Experimental results

composition & method & value [1e-4 A/K] \\
\hline
SiO2 (P3121, 301 to 503 K): Thermal expansion of SiO2 in the P41212 structure (low cristobalite) instead of quartz: slope dc/dT of the c lattice constant, from a linear fit between room temperature and about 230 degC with c = 6.940 A at 0 degC (the phase's own slope, not a difference from quartz; positive means expansion on heating) & experiment & 3.66 \\
SiO2 (P3121, 301 to 503 K): Thermal expansion of SiO2 in the P41212 structure (low cristobalite) instead of quartz: slope da/dT of the a lattice constant, from a linear fit between room temperature and about 230 degC with a = 4.976 A at 0 degC (the phase's own slope, not a difference from quartz; positive means expansion on heating) & experiment & 0.973 \\